Values from experiment

La2Co3 (Cmce): Solubility limit of Fe in La2Co3: the most Fe the phase was found to dissolve, in atomic percent of all atoms, in a study of the Co-Fe-La liquidus and solidus | measured | value 3.2 at.%
Mg2Ge (Fm-3m, polycrystal): Upper limit on the solid solubility of Bi in Mg2Ge, in per cent of all atoms, with Bi added in place of Ge (Mg2Ge1-xBix, x = 0.005) and annealed at 723 K; further Bi precipitates as Mg3Bi2 and no longer expands the lattice | measured | value 0.17 at.%